For Li2BaSnSe4, the forbidden gap is 2.18 eV. NaK3Sn3Se8 exhibits a forbidden gap of 2.2 eV. For Ga2SeTe2, the forbidden gap is approximately 1.27 eV. The conduction band of MnSe lies 2.5 eV above its valence band. The forbidden gap in SnS1.62Se0.38 amounts to around 1.79 eV. CsHgSbSe3 (E_g = 1.65 eV) is a semiconductor. Another example is KPbBiSe3, with a forbidden gap of 0.58 eV. Bi2Te2Se and SnSe0.8Te0.2 have forbidden gaps of 0.3 and 0.6 eV, respectively. Consider Cu1.1Al0.9Se1.9, which has a forbidden gap of around 2.61 eV.